Values from experiment

C6H6NO8Yb (P-1, 298 K) | experimental | unit cell 9.95 Å³ per atom
LiK(C4N3)2 (P21/c, 203 K) | experimental | unit cell a = 12.657 Å, b = 10.68 Å, c = 7.784 Å
LiAlSi2O6 (C2/c, 54 K) | experimental | unit cell 9.71 Å³ per atom
NaLaS2O8 (P-1) | experimental | unit cell 12.27 Å³ per atom